Se (hexagonal) is a semiconductor whose band gap is 1.8 eV. Take the band gap of Al0.66In1.34Se3 to be 2.2 eV.